Measured properties

formula & method & saturation moment per atom [μB] \\
\hline
CdCr2Se4 (Fd-3m) & experiment & 0.85 \\
Mo0.8Mn4.2SiB2 (I4/mcm, 5 K) & experiment & 0.78 \\
Co1.8Mn1.2Ga (F-43m, 5 K) & experiment & 0.93 \\
Sm0.076923Fe0.438462Ga0.484615 (Immm, 5 K) & experiment & 0.85 \\